Some typical values of the band gap are 1.1 eV for CuSbSe2 and 0.94 eV for CuIn5Te8.